Y2O2S
Band-gap energy: 4.7 eV

LaCoPO
Band-gap energy: 0 eV

BaAl2B2O7
Band-gap energy: 6.19 eV

AgAl0.2Ga0.8O2
Band-gap energy: 2.31 eV

Ba2ZnTeO6
Band-gap energy: 3.52 eV

LaOI
Band-gap energy: 4.82 eV